With a band gap of 2.05 eV, ZrV2O7 is a semiconductor.

What is the band gap of NaZrCuS3? It is around 1.4 eV.